It takes around 2.2 eV to lift an electron across the band gap of Cu2ZnSn0.1Ge0.9S4. Li2ZnSnS4 is known to have a band gap of 2.87 eV. For Zn4B6O13, the band gap is about 5.8 eV. Another example is Ba2ZnTeO6, with a band gap of 3.52 eV. $E_g$(CaMgZnN2) = 2.45 eV. The accepted value for the band gap of MnZn(GeN2)2 is around 2.6 eV. The band gap of ZnLa2Se4 (1.86 eV) is narrower than that of Zn2Te3O8 (3.75 eV). Sr2ZnTeO6 has a 4.14 eV band gap. Consider CaZn2N2, which has a band gap of about 1.9 eV.